Table 4. Band gap of some solids
Material	Eg (eV)
PrB₂Rh₂C	0
PrFe₄P₁₂	0
PrMo₆S₈	0
PrCrO₃	3.2
PrNi₂B₂C	0
PrOs₄P₁₂	0
PrO₂	2.0
Pr₂O₃	3.8
PrNi₅	0
UPt₃	0